Some typical values of the energy gap are 0 eV for AuSn2, 0.52 eV for CuAuSe4, 0 eV for AuSn and 3.47 eV for B12As2.